KCeSe₄ (E_g = 1.59 eV) is a semiconductor.

Bi₂Te₂Se's energy gap is about 0.3 eV.

Another example is Zn0.11Cd0.89Se, with an energy gap of 1.82 eV.

The conduction band of AgFeSe₂ lies 0.23 eV above its valence band.

Ag₂BaSnSe₄ exhibits an energy gap of around 1.42 eV.

SnS1.25Se0.75 is a semiconductor with an energy gap of about 1.71 eV.

TlNi₂Se₂ has no energy gap: it is a metal.

SiSe₂ has an energy gap of around 2.4 eV.

The energy gap in BaCdGeSe₄ amounts to about 1.77 eV.

ThSeO has a 1.65 eV energy gap.